Some typical values of the band-gap energy are 0 eV for PRhTa, 0.6 eV for rhodium diselenide, 0 eV for ytterbium rhodium silicide, 0 eV for Ce₇Rh₃, 0 eV for Rh₂Sr, 0.7 eV for RhSe₃, 1.3 eV for BiRhO₃, 0 eV for LaRh₂As₂, 0 eV for elemental rhodium and 1.4 eV for RhSeCl.